Measured properties

formula & method & unit cell \\
\hline
LuN (Fm-3m, rock salt) & experiment & a = 4.756 Å \\